| Material | Energy gap (eV) |
|---|---|
| ScV0.6P0.4O4 | 3.2 |
| rubidium metavanadate | 3.1 |